| composition | value [1e-12 cm2/dyn], measured |
|---|---|
| RbC8 (Fddd): Linear compressibility of RbC8 along c (across the graphite layers) under hydrostatic pressure up to about 1 GPa, -(1/c) dc/dP; positive means the layer spacing shrinks | 2.42 |